Mn(BiTe₂)₂ possesses a gap of around 0.17 eV.

Cs3Bi1.34Sb0.66Br9 possesses a gap of 2.49 eV.

For BiBr0.5I0.5, the gap is approximately 0.1 eV.

Bi₂Ti₂O₇'s gap is 3.0 eV.